AgIn5Te8 (alloy) is a semiconductor. Its energy gap is 0.99 eV.

AgF2 is known to have an energy gap of 2.2 eV.

Ag2In2SiSe6 is a semiconductor whose energy gap is 1.68 eV.

The energy gap in AgIO3 amounts to 3.4 eV.

Consider AgCl, which has an energy gap of around 3.2 eV.

AgGaTe2 is a semiconductor whose energy gap is 1.32 eV.

For Ag5Zn8, the energy gap is zero.

Ce(AgGe)2 is a metal ($E_g$ = 0 eV).

It takes about 2.45 eV to lift an electron across the energy gap of AgBr0.75I0.25.

The energy gap in BiAgOS amounts to 1.5 eV.